Cu2Ga2.4ZnS5.6 is characterized by an energy gap of approximately 2.3 eV.

Cu6PS5Cl possesses an energy gap of 2.22 eV.

The conduction band of Cu2ZnSnS1.84Se2.16 lies around 1.27 eV above its valence band.

Copper aluminum sulfide (CuAlS2) is known to have an energy gap of 3.5 eV.

Gadolinium copper oxide (Gd2CuO4) (E_g = 1.41 eV) is a semiconductor.

Cu2PbGeS4 is a semiconductor. Its energy gap is 1.55 eV.

The valence and conduction bands of CuGaSe0.75Te1.25 are separated by around 1.44 eV.

The valence and conduction bands of CuGaS0.5Se1.5 are separated by 1.87 eV.

BaGdCuSe3 is a semiconductor with an energy gap of 1.96 eV.

Cu3BiS3 (E_g = 1.2 eV) is a semiconductor.